| Material | Bandgap (eV) |
|---|---|
| LuRh4B4 | 0 |
| B12As2 | 3.47 |
| BaAlBO3F2 | 7.52 |
| CeIr2B2 | 0 |